Sr2GaSbO6 is a wide-gap material whose bandgap is about 3.83 eV. The valence and conduction bands of K0.3MoO3 are separated by 0.15 eV. The conduction band of Bi(BO2)3 lies around 4.55 eV above its valence band. Yttrium vanadate has a 3.7 eV bandgap. Uranous oxide and YIG (Y3Fe5O12) have bandgaps of 2.1 and 2.8 eV, respectively. For lanthanum stannate, the bandgap is approximately 4.5 eV. Sr2NiTeO6 and Ba5Ta4O15 have bandgaps of 3.71 and 3.9 eV, respectively. With a bandgap of approximately 2.46 eV, Fe1.4Ga0.6O3 is a semiconductor.